Experimental results

formula & method & band gap [eV] \\
\hline
Te3Cl2 (P21/c) & experiment & 1.52 \\
ZnOP0.08 (P63mc, nanostructure, UV-vis Tauc plot) & experiment & 3.27 \\